| Crystal | $E_g$ (eV) |
|---|---|
| lithium iron(III) diphosphate | 2.58 |
| FeAsSe | 0.6 |
| Y2FeC4 | 0 |
| iron(II) sulfide (FeS) | 0.1 |
| Fe1.4Ga0.6O3 | 2.46 |
| FeNb4Se8 | 0 |
| Ga4Fe3 | 0 |
| GaLa3 | 0 |
| LiGa0.55In0.45Te2 | 1.84 |
| CsGaSnS4 | 3.02 |